| Material | Forbidden gap (eV) |
|---|---|
| thallium monoiodide (TlI) | 2.8 |
| AgTlS2 | 1.1 |
| Tl4GeS4 | 2.1 |
| ThTl3 | 0 |
| thallium pentasulfide | 1.5 |
| Tl4SnSe4 | 1.5 |
| dithallium tritelluride (Tl2Te3) | 0.7 |
| TlHgCl3 | 2.74 |
| Tl2Sn2S5 | 1.17 |
| Tl2Sn(AsS3)2 | 1.68 |